Measured properties

- Er2S3O12 (Pbcn): unit cell (experimental) a = 12.442 Å, b = 9.001 Å, c = 9.837 Å, 16.20 Å³ per atom
- Cs2NaNdCl6 (Fm-3m, powder): unit cell (experimental) a = 10.889 Å
- H6C6BrNO2 (P21/c, 293 K): unit cell (experimental) 11.33 Å³ per atom
- ThNi2H2 (P6/mmm): unit cell (experimental) a = 3.87 Å, c = 3.951 Å, 10.25 Å³ per atom
- NbCr2 (Fd-3m): unit cell (experimental) a = 6.99 Å
- Cs4PbBr6 (R-3c): unit cell (experimental) a = 13.695 Å, c = 17.303 Å
- NdInAg2 (Fm-3m): unit cell (experimental) a = 7.044 Å, 21.84 Å³ per atom
- SrLaCuSe3 (Pnma): unit cell (experimental) a = 8.488 Å, b = 4.23 Å, c = 16.712 Å
- Rh0.5Sb0.5O2 (P42/mnm): unit cell (experimental) a = 4.619 Å, c = 3.104 Å
- Tb2Ni3Si5 (Ibam, polycrystal, 25 K): unit cell (experimental) a = 9.544 Å, b = 11.136 Å, c = 5.629 Å
- ScV0.1P0.9O4 (I41/amd): unit cell (experimental) a = 6.59 Å, c = 5.819 Å
- PH11C6N2O3 (P21/c, 293 K): unit cell (experimental) 9.05 Å³ per atom
- EuGa2 (P6/mmm): unit cell (experimental) a = 4.345 Å, c = 4.52 Å, 24.63 Å³ per atom
- Ag3Sb (Pmm2): unit cell (experimental) a = 3.008 Å, b = 4.828 Å, c = 5.214 Å, 18.93 Å³ per atom
- GeO2 (P42/mnm): unit cell (experimental) a = 4.397 Å, c = 2.862 Å, 9.23 Å³ per atom
- DyFe4Si2 (P42/mnm): unit cell (experimental) a = 7.169 Å
- La21Fe8Sn7C12 (Fm-3m, 293 K): unit cell (experimental) a = 16.603 Å, 23.84 Å³ per atom
- C20H14N8O5 (Fdd2, 120 K): unit cell (experimental) a = 33.749 Å, b = 34.175 Å, c = 3.763 Å
- C18H6F10 (P-1, 183 K): unit cell (experimental) a = 5.939 Å, b = 8.102 Å, c = 8.559 Å
- FeH12C2N2Cl4 (Pccn, 160 K): unit cell (experimental) a = 7.19 Å, b = 7.19 Å, c = 19.1 Å, 11.76 Å³ per atom
- CsGdS2 (R-3m): unit cell (experimental) a = 4.116 Å, c = 24.043 Å
- SrPbO3 (Pnma, powder, 298 K): unit cell (experimental) b = 8.326 Å
- Cs2SnCl6 (Fm-3m, powder, cubic vacancy-ordered perovskite): unit cell (experimental) a = 10.372 Å
- NaLaH2S2O9 (P3121, 296 K): unit cell (experimental) a = 7.054 Å, c = 12.963 Å, 12.41 Å³ per atom